PdP2 has a 0.65 eV band gap. BaCd2P2 is a semiconductor. Its band gap is 1.46 eV. GaP0.8As0.2 possesses a band gap of 2.2 eV. The band gap in P (black) amounts to around 0.3 eV. KPAuSe3 exhibits a band gap of 1.93 eV. What is the band gap of LaFePO? It has none, as it is a metal. W3P is a metal, with no band gap. For Al0.25Ga0.25In0.5P, the band gap is 2.25 eV. The valence and conduction bands of ZnSnP2 (chalcopyrite) are separated by about 1.66 eV. How wide is the band gap in Cd3As1.32P0.68? It's 0.23 eV.